| Compound | Band gap (eV) |
|---|---|
| Bi0.5Na0.5TiO3 | 3.3 |
| Zr4Rh2O | 0 |
| Cs2WO1.3Cl4.7 | 1.35 |
| K2La2Ti3O10 | 3.6 |